Rb2Ba(MoO4)2 has a band gap of 4.4 eV.

The accepted value for the band gap of zinc molybdate is 3.22 eV.

With a band gap of approximately 3.6 eV, lanthanum(III) molybdate (La2Mo3O12) is a wide-gap material.

The conduction band of Bi2MoO6 lies about 2.7 eV above its valence band.

The accepted value for the band gap of dilead molybdate (Pb2MoO5) is about 4.25 eV.

The band gap of molybdenum mononitride is 0 eV, as it is metallic.

Another example is NaBiMo1.5W0.5O8, with a band gap of 3.13 eV.

It takes 2.7 eV to lift an electron across the band gap of Ba2MgMoO6.

TmMo6Se8 has no band gap: it is a metal.

Bi4MoWO12 has a band gap of around 2.59 eV.